Researchers measured Ca3ReO5Cl2 (Pnma) and found that its unit cell is a = 11.9 Å, b = 5.57 Å, c = 11.12 Å.
Researchers measured ZrSnTe (P4/nmm, 296 K) and found that its unit cell is a = 4.06 Å, c = 8.7 Å.
When Rb6U3Sb2P8S32 (R-3c, 296 K) is measured, the unit cell is a = 14.91 Å, c = 44.9 Å, 28.2 Å³ per atom.
Researchers measured C8H4N (P-1, 103 K) and found that its unit cell is 10.4 Å³ per atom.